Measured properties

- DyTiFe11 (I4/mmm, 2 K): unit cell (experimental) a = 8.48 Å, c = 4.77 Å
- LaTi2Al20 (Fd-3m, 298 K): unit cell (experimental) a = 14.77 Å, 17.5 Å³ per atom
- Yb4Si2S3O7 (I41/amd): unit cell (experimental) a = 11.54 Å, c = 13.32 Å, 13.9 Å³ per atom
- NaCr2O4 (Pnma, powder, 5 K): unit cell (experimental) a = 9.03 Å, b = 2.92 Å, c = 10.34 Å
- CeAl2Pd5 (I4/mmm): unit cell (experimental) a = 4.17 Å
- Co2TiGe (Fm-3m): unit cell (experimental) a = 5.81 Å
- YbAg (Pnma): unit cell (experimental) a = 7.59 Å, b = 4.67 Å, c = 6.03 Å, 26.7 Å³ per atom
- ErNi4B (P6/mmm, powder, 295 K): unit cell (experimental) a = 4.96 Å, c = 6.93 Å
- CrTe (P63/mmc): unit cell (experimental) a = 3.98 Å, c = 6.21 Å, 21.3 Å³ per atom
- BaFeF4 (Cmc21): unit cell (experimental) a = 4.24 Å, b = 14.87 Å, c = 5.83 Å, 15.3 Å³ per atom
- Sr2Bi3 (Pnna): unit cell (experimental) a = 15.63 Å, b = 6.79 Å, c = 6.6 Å, 35.0 Å³ per atom
- Mn6RhPt (Pm-3m, 295 K): unit cell (experimental) a = 3.82 Å
- NiDy0.05Fe1.95O4 (Fd-3m, doped, cubic spinel, 300 K): unit cell (experimental) a = 8.34 Å
- NbFeTe2 (Pmna): unit cell (experimental) a = 7.92 Å, b = 7.24 Å, c = 6.24 Å, 22.4 Å³ per atom
- ErCr(BO3)2 (R-3, powder, dolomite-type, hexagonal setting, 300 K): unit cell (experimental) a = 4.76 Å, c = 15.49 Å
- SrCu0.995Co0.005O2 (Cmcm): unit cell (experimental) a = 3.57 Å, b = 16.32 Å, c = 3.91 Å
- Na4NiTeO6 (P-1, 293 K): unit cell (experimental) a = 5.41 Å, b = 5.67 Å, c = 9.56 Å
- PaBr4 (I41/amd): unit cell (experimental) a = 8.82 Å, c = 7.96 Å, 31.0 Å³ per atom
- Sr3P3ClO10 (Pnma): unit cell (experimental) a = 10.62 Å, b = 10.74 Å, c = 8.74 Å, 14.6 Å³ per atom
- Zn2PtO4 (Fd-3m): unit cell (experimental) a = 8.55 Å
- Cu1.6Ni1.4Sn (Fm-3m): unit cell (experimental) a = 5.95 Å
- H8C3NO3 (C2/c, 298 K): unit cell (experimental) 7.8 Å³ per atom
- Ag0.757Cd0.243 (Fm-3m, 303 K): unit cell (experimental) a = 4.14 Å
- K2CdAu4S4 (Ibam): unit cell (experimental) a = 6.97 Å, b = 10.57 Å, c = 14.69 Å, 24.6 Å³ per atom